Q: What unit cell has been measured for K4Nb11Al2O20F (I4/mmm)?
A: a = 8.786 Å, c = 12.637 Å, 12.83 Å³ per atom.

Q: What unit cell has been measured for BaSn2Au2 (P4/nmm, 273 K)?
A: a = 4.793 Å, c = 11.213 Å, 25.76 Å³ per atom.

Task: give the experimental result for TbSi2Rh2 (I4/mmm).
Answer: unit cell a = 4.037 Å, c = 9.95 Å, 16.22 Å³ per atom

Task: give the experimental result for K4Cu4Cl10O (C2/c).
Answer: unit cell 25.00 Å³ per atom

Task: give the experimental result for CrO2F2 (P21/c, 153 K).
Answer: unit cell a = 5.655 Å, b = 4.853 Å, c = 9.116 Å

Task: give the experimental result for MgB1.9C0.1 (P6/mmm).
Answer: unit cell a = 3.064 Å, c = 3.523 Å

Task: give the experimental result for KNaMoO2F4 (P4/nmm, 100 K).
Answer: unit cell a = 5.86 Å, c = 8.46 Å

Task: give the experimental result for ZnS (P63mc).
Answer: unit cell a = 3.82 Å, c = 50.08 Å, 19.78 Å³ per atom

Task: give the experimental result for C5H4 (P21/c, 293 K).
Answer: unit cell 9.51 Å³ per atom

Q: What unit cell has been measured for C7H11N3O3 (P-1, 120 K)?
A: 9.16 Å³ per atom.

Q: What unit cell has been measured for K3CoN6O12 (Fm-3)?
A: a = 10.46 Å, 13.01 Å³ per atom.

Q: What unit cell has been measured for Co1.068Pt0.932 (P4/mmm, film)?
A: c = 3.69 Å.

Task: give the experimental result for Ni0.378Au0.622 (Fm-3m, nanostructure).
Answer: unit cell a = 3.91 Å

Task: give the experimental result for TiRe (Pm-3m).
Answer: unit cell a = 3.104 Å, 14.95 Å³ per atom

Task: give the experimental result for Ba2CdAs2 (Cmc21).
Answer: unit cell a = 4.592 Å, b = 17.405 Å, c = 8.053 Å

Q: What unit cell has been measured for C3H3ON (Pca21, 100 K)?
A: a = 18.905 Å, b = 6.484 Å, c = 5.016 Å, 9.61 Å³ per atom.

Task: give the experimental result for Rb2AgAu3I8 (C2/c).
Answer: unit cell 36.73 Å³ per atom

Q: What unit cell has been measured for AuCl2 (P-1)?
A: 25.38 Å³ per atom.

Q: What unit cell has been measured for AuMnSb (F-43m)?
A: a = 6.379 Å.

Task: give the experimental result for Ce0.905Hf0.095O2 (Fm-3m).
Answer: unit cell a = 5.389 Å

Q: What unit cell has been measured for Gd0.249Zr0.751N0.983O0.025 (Fm-3m)?
A: a = 4.662 Å.

Q: What unit cell has been measured for Ca0.9878Gd0.0122F2.0122 (Fm-3m, 295 K)?
A: a = 5.466 Å.

Q: What unit cell has been measured for SrIn2P2 (P63/mmc, 90 K)?
A: a = 4.095 Å, c = 17.812 Å, 25.86 Å³ per atom.

Q: What unit cell has been measured for SmCoO3 (Pnma, nanostructure)?
A: a = 5.354 Å, b = 7.504 Å, c = 5.289 Å.

Q: What unit cell has been measured for Zn2NI (Pnma)?
A: c = 7.955 Å.

Q: What unit cell has been measured for BaBe2Si2O7 (Pna21)?
A: a = 9.79 Å, b = 4.63 Å, c = 11.01 Å, 10.40 Å³ per atom.

Task: give the experimental result for PbO (P4/nmm, powder, tetragonal alpha, 300 K).
Answer: unit cell a = 5.625 Å, c = 5.026 Å

Q: What unit cell has been measured for ScAlO3 (Pnma, 283 K)?
A: a = 5.232 Å, b = 7.205 Å, c = 4.937 Å, 9.30 Å³ per atom.

Q: What unit cell has been measured for Co3B7IO13 (Pca21)?
A: a = 8.601 Å, b = 8.569 Å, c = 12.121 Å, 9.31 Å³ per atom.

Q: What unit cell has been measured for AlV2O4 (Fd-3m)?
A: a = 8.192 Å, 9.82 Å³ per atom.

Q: What unit cell has been measured for Cs3IrN6O12 (Fm-3m)?
A: a = 11.17 Å, 15.84 Å³ per atom.

Task: give the experimental result for TiC (Fm-3m).
Answer: unit cell a = 4.324 Å